CaMg₂N₂ possesses a bandgap of around 3.2 eV.

The accepted value for the bandgap of Zn₂NF is approximately 2.8 eV.

The bandgap of InN is approximately 0.7 eV.

It takes 4.15 eV to lift an electron across the bandgap of Li₃GaN₂.

YTaN₂O has a 2.1 eV bandgap.

The bandgap of Zr₃N₄ (I-43d) is around 1.6 eV.

Cu₃N has a 1.75 eV bandgap.

CaMg1.42Zn0.58N2 (E_g = 2.8 eV) is a semiconductor.

The bandgap in Na₂H₃C₃N₃O₄ amounts to 5.06 eV.

The bandgap in Mn₂As₄H₃₂S₁₆N₈ amounts to 2.31 eV.